Reported measurements

C10H6Cl2CuI4N2 (P-1, 293 K) | experimental | unit cell 18.06 Å³ per atom
Ti0.5Zr0.5Te2 (P-3m1, 288 K) | experimental | unit cell a = 3.845 Å, c = 6.552 Å
RbCeTe2 (R-3m) | experimental | unit cell c = 25.336 Å
K2Ge3As3 (Pnnm, 100 K) | experimental | unit cell a = 14.147 Å, b = 16.3 Å, c = 3.749 Å, 27.01 Å³ per atom
NdH12S2NO12 (P21/c, 291 K) | experimental | unit cell 9.79 Å³ per atom
LuMn6Ge6 (P6/mmm) | experimental | unit cell a = 5.215 Å, c = 8.14 Å, 14.75 Å³ per atom
SnPHO3 (Cc, nanostructure) | experimental | unit cell a = 7.073 Å, b = 12.315 Å, c = 4.68 Å
LaMnO3 (Pnma, powder, 295 K) | experimental | unit cell c = 5.537 Å
GdZnAsO (P4/nmm) | experimental | unit cell a = 3.976 Å, c = 8.892 Å
Sr5Cr3ClO12 (P63) | experimental | unit cell a = 10.125 Å, c = 7.328 Å, 15.49 Å³ per atom
Rb4Al2S5 (Pna21, 123 K) | experimental | unit cell a = 11.445 Å, b = 11.46 Å, c = 9.573 Å
SrAl2 (Fd-3m) | experimental | unit cell a = 8.325 Å
Tb5Pd2In4 (Pbam, polycrystal, 295 K) | experimental | unit cell a = 8.004 Å, b = 18.164 Å
LiInF4 (Pbcn) | experimental | unit cell a = 4.752 Å, b = 11.721 Å, c = 4.971 Å, 11.54 Å³ per atom
Al(HO)3 (P21/c, powder) | experimental | unit cell b = 8.671 Å
EuSi2Au2 (I4/mmm) | experimental | unit cell a = 4.362 Å, c = 10.122 Å, 19.26 Å³ per atom
SmH2 (Fm-3m) | experimental | unit cell a = 5.374 Å
YRu3Si2 (P63/m, powder, hexagonal, LaRu3Si2-type distorted kagome) | experimental | unit cell a = 5.542 Å, c = 7.15 Å
KFe2As2 (I4/mmm) | experimental | unit cell c = 13.861 Å
C12H12Cl2CuN4O10 (P-1, 293 K) | experimental | unit cell 11.15 Å³ per atom
FeSO4 (Pnma, 293 K) | experimental | unit cell a = 8.704 Å, b = 6.801 Å, c = 4.787 Å, 11.81 Å³ per atom
BaLiSbS3 (Pbam, 293 K) | experimental | unit cell a = 11.673 Å, b = 12.166 Å, c = 8.78 Å, 25.98 Å³ per atom
PrPt (Cmcm, polycrystal) | experimental | unit cell a = 3.891 Å
Cr2Te3 (P-31c, trigonal, Cr-deficient NiAs-type) | experimental | unit cell a = 6.814 Å, c = 12.073 Å